Bandgap
- RbEr₂AsS₇: 2.42 eV
- Cd₄SiS₆: 2.75 eV
- Ta₃PbS₆: 0 eV
- CsInSnS₄: 2.92 eV
- WS₂: 1.35 eV
- CeTmS₃: 1.3 eV
- Ba₂AlSbS₅: 2.57 eV
- CsCuTeS₃: 2.15 eV
- GeSnS₃: 2.23 eV
- Li₂ZnGeS₄: 4.07 eV